| Compound | E_g (eV) |
|---|---|
| HgTlS2 | 1.28 |
| Tl2SnTe5 | 0.25 |
| Tl2InGaTe4 | 0.88 |
| CuTlTe2 | 0.9 |
| La3Tl | 0 |
| Tl3AsSe3 | 1.3 |
| AgTlTe2 | 0.6 |
| TmCrO3 | 3.29 |
| TmSbPd | 0.09 |
| Tm2O3 | 5.4 |